The valence and conduction bands of BaHgSnSe4 are separated by around 1.98 eV.

For HgSb4S8, E_g = 1.68 eV.

The band gap of Hg3NbF6 is 0 eV, as it is metallic.

For HgCl2, E_g = 4.4 eV.

The band gap in Hg3AsS4Cl amounts to approximately 2.41 eV.

What is the band gap of Hg3Te2Br2? It is around 2.7 eV.